Pb9As4S15
Band gap: 1.6 eV

LaFe4As12
Band gap: 0 eV

silver thioarsenite
Band gap: 2.0 eV

chromium monoarsenide
Band gap: 0 eV

diiron arsenide (Fe2As)
Band gap: 0 eV

Cs2SnAs2Se9
Band gap: 1.45 eV